Y6Si2.5S14
Band-gap energy: 2.4 eV

SiO₂
Band-gap energy: 9.0 eV

Tb₂Mo₃Si₄
Band-gap energy: 0 eV

BaPtSi₃
Band-gap energy: 0 eV

LiLaSiS₄
Band-gap energy: 3.71 eV

Nb₅Si₃
Band-gap energy: 0 eV

SiMo₃
Band-gap energy: 0 eV

Cu₂ZnSiTe₄
Band-gap energy: 1.47 eV

Si0.068Ge0.916Sn0.016
Band-gap energy: 0.71 eV

Cr₃Si
Band-gap energy: 0 eV